The accepted value for the band gap of Sn2SbS1.8Se0.2I3 is 1.6 eV.

IrAsSb exhibits a band gap of 0.4 eV.

Cu2.95SbSe4 is a narrow-gap material with a band gap of 0.29 eV.

ErPdSb has a 0.28 eV band gap.

Another example is Ca6Sb0.94Bi1.06N2, with a band gap of 1.1 eV.

It takes approximately 0.31 eV to lift an electron across the band gap of MnSb2Se4.

Yb(MnSb)2 is characterized by a band gap of 0.4 eV.

Tl3SbS3 is a semiconductor whose band gap is around 1.8 eV.

PtSb2's band gap is 0.1 eV.

Ca5Al2Sb6 is characterized by a band gap of 0.5 eV.